Experimental results

compound	unit cell (experimental)
LaO (Fm-3m, polycrystal, 295 K)	a = 5.145 Å
Cu2BiSeSO10 (P21/c, 293 K)	13.30 Å³ per atom